Ag8SnSe6 has a gap of 0.82 eV.

For AgInSe2, the gap is around 1.23 eV.